Reported measurements

formula, source, value [mol% Ti]
"SrTiO3 (Pm-3m, powder): Lowest Ti content on the B site at which SrTi1-xZrxO3 made by solid-state reaction stays cubic (5 mol% Zr); with more Zr it is tetragonal, down to 40 mol% Ti", experimental, 95